Table 2. Gap of some solids
Material	E_g (eV)
RbSc(SeO3)2	4.9
CsHgSbSe3	1.65
Na2ZnGe2Se6	2.36
Fe3Se4	0
Nb5Se4	0
AgIn5Se8	1.1